Bi2FeCrO6's band gap is 1.5 eV. AgCrSe2 has a band gap of 0.5 eV.